ScS is metallic, so its band gap is 0 eV. For Sc, the band gap is zero. NiSc2 is a metal, with no band gap. ScNb(PbO3)2 is a wide-gap material with a band gap of 3.2 eV.